composition	Eu2+ Stokes shift (measured) [eV]
RbCl (Fm-3m)	0.21